Ag2In2GeSe6 is characterized by a band gap of 1.55 eV. The valence and conduction bands of LiH3(SeO3)2 are separated by around 4.9 eV. Take the band gap of PbTe0.6Se0.35S0.05 to be 0.31 eV. CsPbPSe4 is a semiconductor with a band gap of 2.08 eV. The band gap is 2.64 eV in LiGaGe2Se6, against 0.28 eV in Pb0.88Ge0.12Se.